| Compound | Eg (eV) |
|---|---|
| IrLaSi2 | 0 |
| GeLaPt | 0 |
| CsLa2Ti2NbO10 | 3.85 |
| LaPdBi | 0.05 |
| La3TaO7 | 4.6 |
| LiLa3SnS7 | 2.4 |